What is the band gap of YMg₂Cu₉? It has none, as it is a metal. CuRhO₂ is a semiconductor with a band gap of 1.9 eV. Take the band gap of Cu₃LiSn₂O₆ to be 2.2 eV. YCuOSe's band gap is 2.58 eV.